Some typical values of the gap are 4.2 eV for MgNb2O6, 8.7 eV for Mg2SiO4, 2.43 eV for LiMgP, 8.7 eV for Mg3Al2Si3O12, 2.38 eV for MgY2S4, 0.79 eV for Mg2Ge0.2Si0.8, 0 eV for Mg2In, 6.89 eV for Ba1.9Eu0.1MgSi2O7, 0 eV for LaMg2 and 2.85 eV for Na4MgSi2Se6.